The energy gap of CaPt₃P is 0 eV, as it is metallic.

Cs₂FeP₂Se₆ is known to have an energy gap of 2.02 eV.

How wide is the energy gap in YPO₄? It's about 8.1 eV.

AlPO₄ has an energy gap of 8.1 eV.

LaOs₄P₁₂ has no energy gap: it is a metal.

AgAlP₂Se₆ is known to have an energy gap of around 2.42 eV.